CdCr2S4 (E_g = 1.6 eV) is a semiconductor.

Going from SnS0.3Se0.7 to Cu2ZnSnS1.84Se2.16, the band gap rises from 0.91 eV to 1.27 eV.

Ga4Pb4GeS12 is characterized by a band gap of around 2.35 eV.

Consider MoWS4, which has a band gap of 1.4 eV.

With a band gap of 2.24 eV, Mn0.5Cd0.5S is a semiconductor.

Zn0.1Cd0.9Te0.1S0.9 has a wider band gap (2.16 eV) than Cu2MgSnS4 (1.6 eV).

GeS2 possesses a band gap of 3.4 eV.

Consider SnS0.8Se1.2, which has a band gap of approximately 1.53 eV.